Reported measurements

compound & method & unit cell \\
\hline
LaCrO3 (Pnma, 298 K) & experiment & a = 5.48 Å, b = 7.76 Å, c = 5.51 Å, 11.7 Å³ per atom \\
Sr2GdSbO6 (P21/c, powder, 300 K) & experiment & b = 5.89 Å \\